Experimental results

composition	Néel temperature (experimental) [K]
Lu(Fe2Ge)2 (P42/mnm, with a simultaneous change to an orthorhombic structure, by magnetic susceptibility, on a polycrystal)	36
NdSi2Rh2 (I4/mmm, of the Nd moments, by neutron diffraction, on a polycrystal, for Nd)	55
AlB4Tm (Pbam, from the specific heat, on a single crystal)	6.8
CeAu2Ge2 (I4/mmm, though 16 K was reported for a polycrystal, by heat capacity)	14
ZnCr2O4 (Fd-3m, together with a distortion of the cubic structure, from the heat capacity, on a single crystal)	12
CdCr2O4 (Fd-3m, from the specific heat, on a single crystal)	7.8
Mn2SnS4 (Cmmm, by magnetic measurements)	152
FePO4 (Cmcm, by SQUID magnetometry, on a powder)	56
Er3Cu4Sn4 (C2/m, from the magnetic susceptibility, for one Er site, the other ordering near 2 K)	5.8
LiNiPO4 (Pnma, where long-range incommensurate order sets in, by neutron scattering, on a single crystal)	22
CeCoGe (P4/nmm, of the Ce moments, by magnetisation, resistivity and neutron diffraction, for Ce)	5
Ba2LuRuO6 (Fm-3m)	35